Measured properties

## C2H3 (C2/c, 103 K)
Lab-measured results
unit cell: 8.5 Å³ per atom

## BaTiO3 (Amm2)
Lab-measured results
unit cell: a = 3.98 Å, b = 5.67 Å, c = 5.69 Å

## H15C4SN5O5 (P-1, 293 K)
Lab-measured results
unit cell: 9.0 Å³ per atom

## PdTe (P63/mmc, powder)
Lab-measured results
unit cell: a = 4.15 Å, c = 5.67 Å

## TmCd2 (P-3m1)
Lab-measured results
unit cell: a = 4.88 Å, c = 3.41 Å, 23.5 Å³ per atom

## GdP2H10O13 (P21/c, 100 K)
Lab-measured results
unit cell: 10.2 Å³ per atom

## Pb0.94Cd0.06Te (Fm-3m)
Lab-measured results
unit cell: a = 6.42 Å

## C8H7N3O3S (P-1, 295 K)
Lab-measured results
unit cell: 10.7 Å³ per atom

## MgH8Cl2O4 (Pbcn, 200 K)
Lab-measured results
unit cell: a = 7.26 Å, b = 8.43 Å, c = 11.04 Å, 11.3 Å³ per atom

## Ho9.93RuAl3.07 (P63/mmc)
Lab-measured results
unit cell: a = 9.42 Å, c = 9.51 Å

## CdMg(CO3)2 (R-3, powder, 295 K)
Lab-measured results
unit cell: a = 4.78 Å, c = 15.69 Å

## CoSb3 (Im-3, powder, skutterudite, 300 K)
Lab-measured results
unit cell: a = 9.03 Å

## C19H15NO6S4 (P-1, 300 K)
Lab-measured results
unit cell: a = 8.8 Å, b = 9.29 Å, c = 13.99 Å

## Ca3AsN (Pnma)
Lab-measured results
unit cell: a = 6.72 Å, b = 9.54 Å, c = 6.73 Å, 21.6 Å³ per atom

## Al3Te3I (Pnma)
Lab-measured results
unit cell: a = 11.25 Å, b = 4.1 Å, c = 19.83 Å, 32.7 Å³ per atom

## RbAsF6 (R-3)
Lab-measured results
unit cell: a = 7.5 Å

## GePt (Pnma)
Lab-measured results
unit cell: a = 5.73 Å, b = 3.7 Å, c = 6.09 Å, 16.1 Å³ per atom

## BaFeO3 (Pm-3m, film)
Lab-measured results
unit cell: a = 3.99 Å

## Nd2CoPtO6 (P21/c, powder)
Lab-measured results
unit cell: a = 5.44 Å, b = 5.7 Å

## Ru0.75Au0.25 (Fm-3m, nanostructure, 303 K)
Lab-measured results
unit cell: a = 3.9 Å

## Ca3Co2O6 (R-3c, powder, 300 K)
Lab-measured results
unit cell: a = 9.08 Å, c = 10.38 Å

## Mo0.4Nb0.6Te2 (R3m, 3-layer polytype)
Lab-measured results
unit cell: a = 3.6 Å, c = 20.47 Å

## ZrSiO4 (I41/amd)
Lab-measured results
unit cell: a = 6.61 Å, c = 5.99 Å, 10.9 Å³ per atom

## Ca2PbAu2 (P4/mbm, 293 K)
Lab-measured results
unit cell: a = 8.04 Å, c = 3.83 Å, 24.7 Å³ per atom

## C4H4NO (C2/c, 173 K)
Lab-measured results
unit cell: 9.6 Å³ per atom

## Zr0.985Ti0.015O2 (P21/c, doped, monoclinic baddeleyite)
Lab-measured results
unit cell: a = 5.15 Å, b = 5.2 Å, c = 5.32 Å

## SiO2 (P3121)
Lab-measured results
unit cell: a = 4.91 Å, c = 5.4 Å, 12.6 Å³ per atom

## Ni2As2O7 (P1, 295 K)
Lab-measured results
unit cell: 11.4 Å³ per atom

## VC0.95N0.05 (Fm-3m)
Lab-measured results
unit cell: a = 4.16 Å

## SiH12C4O4 (I41/a)
Lab-measured results
unit cell: a = 11.86 Å, c = 5.65 Å, 9.5 Å³ per atom

## K2Na3SiP3 (Pnma)
Lab-measured results
unit cell: a = 14.58 Å, b = 4.75 Å, c = 13.02 Å, 25.0 Å³ per atom

## C6H3N5 (P21/c, 100 K)
Lab-measured results
unit cell: 11.4 Å³ per atom